Y₄AlSiNO₈ is characterized by a bandgap of 4.56 eV.

Iron disilicide possesses a bandgap of 0.85 eV.

For Ir₄Si₁₀Y₅, the bandgap is zero.

Eg(calcium aluminum silicon nitride (CaAlSiN₃)) = 4.91 eV.

Scandium monosilicide (ScSi) is metallic, so its bandgap is 0 eV.

Distrontium magnesium disilicate (Sr₂MgSi₂O₇) is an insulator. Its bandgap is 7.0 eV.

For Ir₃Si₅Y₂, the bandgap is zero.

With a bandgap of approximately 1.2 eV, IrSi₃As₃ is a semiconductor.

Zirconium disilicide has a bandgap of 0 eV. It is a metal.

Praseodymium disilicide (PrSi₂) is a metallic conductor, and has no bandgap.